Ba₂GdSbO₆ is known to have a band gap of 4.46 eV. The accepted value for the band gap of Ba₂ScSbO₆ is about 4.2 eV. Barium bismuth titanate (BaBi₄Ti₄O₁₅) is a wide-gap material. Its band gap is 3.3 eV. Ba₂CdTeO₆ is a wide-gap material whose band gap is 3.3 eV.